Mn₂CoGa has no bandgap: it is a metal.

Y₃GaS₆ has a 2.88 eV bandgap.

How wide is the bandgap in CuGaSe0.75Te1.25? It's around 1.44 eV.

The bandgap of Ir₂Ga₉ is 0 eV, as it is metallic.

How wide is the bandgap in Mn₂Ga₂S₅? It's 1.58 eV.

Eg(La3Ga5.5Nb0.5O14) = 3.95 eV.